Energy gap
- Ga0.832In0.168As0.134Sb0.866: 0.56 eV
- TiIrSb: 2.4 eV
- Na2CuSbS3: 1.8 eV
- RuSb2Te: 1.2 eV
- Ca5In2Sb6: 0.64 eV
- Ba2DySbO6: 4.52 eV